Take the energy gap of Si0.068Ge0.916Sn0.016 to be approximately 0.71 eV.

The energy gap in Y4AlSiNO8 amounts to 4.56 eV.

The energy gap of Ce2Re3Si5 is 0 eV, as it is metallic.

Ba0.35Sr0.65Si2 is a semiconductor with an energy gap of 1.15 eV.

For CeIr2Si2, the energy gap is zero.

What is the energy gap of Cu1.95Zn1.00Ge0.37Si0.64Se4? It is about 1.78 eV.